With a band gap of around 2.81 eV, Cs2Hg3S4 is a semiconductor. How wide is the band gap in Hg3AsSe4Br? It's around 2.1 eV. It takes around 2.03 eV to lift an electron across the band gap of Hg2TeBr3. Hf2Ge is metallic, so its band gap is 0 eV. For Hf3Co(CuS4)2, the band gap is 0.22 eV. What is the band gap of HfNb? It has none, as it is a metal. What is the band gap of HfIrSi? It has none, as it is a metal. The band gap in cesium hafnium chloride amounts to about 5.6 eV. Hf5Re24 has a band gap of 0 eV. It is a metal. Hafnium disilicide (HfSi2) has a band gap of 0 eV. It is a metal.